Some typical values of the band gap are 1.9 eV for calcium ferrite, 2.7 eV for GaFeO3, 0 eV for iron monoarsenide and 1.44 eV for K2Fe4O7.